The band gap is 0 eV for IrSiZr, 1.81 eV for BaZrS3, 0 eV for ZrN, 1.46 eV for ZrSSe, 4.06 eV for Li2ZrTeO6, 0 eV for ZrTe3, 5.8 eV for ZrO2, 2.8 eV for LaZrO2N, 5.3 eV for BaZrO3 and 0 eV for Hg3Zr.